Co4La3Sn13 is metallic, so its band gap is 0 eV.

Ce3Sn7 has a band gap of 0 eV. It is a metal.

Consider Ge0.825Sn0.175, which has a band gap of 0.38 eV.

YbPd2Sn has a band gap of 0 eV. It is a metal.

The band gap of CeRhSn is 0 eV, as it is metallic.

Na2ZnSnS4 (Eg = 3.1 eV) is a wide-gap material.